ZrRuAs has no forbidden gap: it is a metal.

The forbidden gap in NaAsSe₂ amounts to around 1.87 eV.